Measured properties

As measured, NiTa2O6 (P42/mnm, powder, tri-rutile, for Ni, 2 K) is found to have an ordered moment of 1.93 μB.
Ba0.96Mn0.94Sb2 (I4/mmm, for Mn, 4 K) was studied experimentally, and its ordered moment equals 3.95 μB.
As measured, Nd2Fe15Ga2 (R-3m, for Fe, 25 K) is found to have an ordered moment of 2.14 μB.
CuCrO2 (R-3m, give or take 0.2, the largest moment of an elliptical helix, at 5 K, by neutron diffraction, on a single crystal, for Cr) was studied experimentally, and its ordered moment equals 2.8 μB.
Mn3Sn (P63/mmc, by neutron diffraction, for Mn) was studied experimentally, and its ordered moment equals 3 μB.
As measured, Sr2CoAg2(SeO)2 (I4/mmm, powder, for Co, 5 K) is found to have an ordered moment of 3.7 μB.
As measured, PrCuAs2 (P4/nmm, powder, ZrCuSi2 type, for Pr, 0.4 K) is found to have an ordered moment of 1.17 μB.
As measured, CeMgSn (Pnma, powder, for Ce, 2 K) is found to have an ordered moment of 1.45 μB.
As measured, TlBa2YCu2O7 (P4/mmm, at a low temperature, by neutron scattering, for Cu) is found to have an ordered moment of 0.52 μB.
As measured, Ca2CrWO6 (P21/c, powder, for W) is found to have an ordered moment of -0.22 μB.
Co3TeO6 (R3, powder, for Co, 1.5 K) was studied experimentally, and its ordered moment equals 2.87 μB.
FeCr2S4 (Fd-3m, at 4.2 K, by neutron diffraction, on a powder, for Cr) was studied experimentally, and its ordered moment equals 2.9 μB.
NiWO4 (P2/c, for Ni) was studied experimentally, and its ordered moment equals 2.25 μB.
BaYFeCuO4.95 (P4mm, for Fe, 1.5 K) was studied experimentally, and its ordered moment equals 3.74 μB.
EuMn7O12 (C2/m, powder, monoclinic quadruple perovskite I2/m, for Mn, 1.5 K) was studied experimentally, and its ordered moment equals 3.11 μB.
As measured, CeRhAl4Si2 (P4/mmm, at 3.2 K, by neutron diffraction, on a powder, for Ce) is found to have an ordered moment of 1.14 μB.
Sr2YbRuO6 (P21/c, at 2 K, by neutron diffraction, on a powder, for Ru) was studied experimentally, and its ordered moment equals 2.1 μB.
TbCo3B2 (P6/mmm, for Co) was studied experimentally, and its ordered moment equals 0.13 μB.
Rh2SnU2 (P4/mbm, at 1.9 K, by neutron diffraction, on a single crystal, for U) was studied experimentally, and its ordered moment equals 0.53 μB.
As measured, Na3.7NiTeO6 (P-1, for Ni, 3 K) is found to have an ordered moment of 2.1 μB.
As measured, BaFe2As2 (Fmmm, powder, for Fe, 1.7 K) is found to have an ordered moment of 0.756 μB.
Ca2FeMoO6 (P21/c, powder, for Mo, 2 K) was studied experimentally, and its ordered moment equals 0.76 μB.
TmNi2B2C (I4/mmm, powder, for Tm) was studied experimentally, and its ordered moment equals 3.78 μB.
As measured, NpBi (Fm-3m, for Np) is found to have an ordered moment of 2.48 μB.
As measured, EuCu2Si1.2Ge0.8 (I4/mmm, for Eu, 5 K) is found to have an ordered moment of 5.3 μB.
As measured, Mn2RhSn (I-4m2, powder, inverse tetragonal Heusler, for Mn, 1.8 K) is found to have an ordered moment of 3.47 μB.
As measured, ZrMn6Ge4.8Ga1.2 (P6/mmm, for Mn, 10 K) is found to have an ordered moment of 2.13 μB.
LaMnSi (P4/nmm, at 1.4 K, by neutron diffraction, on a polycrystal, for Mn) was studied experimentally, and its ordered moment equals 3.27 μB.
As measured, Ba2LuRuO6 (Fm-3m, with the magnetic form factor of Zr⁺, at 5 K, by neutron diffraction, on a powder, for Ru) is found to have an ordered moment of 2.43 μB.
Gd(MnGe)2 (I4/mmm, give or take 0.2, at 5 K, by neutron diffraction, on a powder, for Mn) was studied experimentally, and its ordered moment equals 2.1 μB.
Yb2Ir2O7 (Fd-3m, powder, pyrochlore, for Ir) was studied experimentally, and its ordered moment equals 0.44 μB.
VOCl (Pmmn, powder, for V, 2 K) was studied experimentally, and its ordered moment equals 1.3 μB.